Rb3Sb2Br9
Bandgap: 2.48 eV

Ge8Sb2Te11
Bandgap: 0.58 eV

SbO2
Bandgap: 3.26 eV

FeNiSb6
Bandgap: 0.16 eV